Experimental results

By experiment, one obtains for EuAgAs (P63/mmc, at 4.2 K, by Mössbauer spectroscopy, on a powder, for Eu) a hyperfine field of 27 T. Measurements on LaTiO3 (Pnma, at 1.5 K, by nuclear magnetic resonance, on a powder, for Ti) yield a hyperfine field of 9.2 T.